Another example is AgHgAsS₃, with a band gap of 1.9 eV. CaHg has no band gap: it is a metal. InHg is a metal, with no band gap. It takes 2.41 eV to lift an electron across the band gap of Cd₂Hg₂Br₂S₂. The band gap of Hg₃Te₂Cl₂ is 2.63 eV. For HgIBr, $E_g$ = 2.7 eV.